Consider Y₂Ti₂O₅S₂, which has a band gap of 1.9 eV. AgBi₃S₅'s band gap is 0.6 eV. What is the band gap of Tm₂S₃? It is about 2.43 eV. Cs₂Sn₂S₆ possesses a band gap of about 2.44 eV.